LaRhSn has no band gap: it is a metal. E_g(LaFS0.81Se0.19) = 2.53 eV.